The gap is 4.01 eV for LiNb0.11Ta0.89O3, 1.47 eV for GaCuO2 (Pna21), 3.63 eV for Ba3S(GeOS3), 3.87 eV for Li3VO4, 2.0 eV for CuNbO3 (monoclinic) and 2.15 eV for Cu3TiO4.